Experimental results

[lab-measured] Ru (P63/mmc, film): Approximate Ir layer thickness at the fcc-hcp stacking crossover in Ru/Ir superlattices (thinner Ir layers take Ru's hcp stacking, thicker ones are fcc): value = 10 monolayers